| formula | Debye temperature [K], experimental |
|---|---|
| SrAgAs (P63/mmc, calorimetric) | 220 |
| ZrZn2 (Fd-3m, calorimetric) | 340 |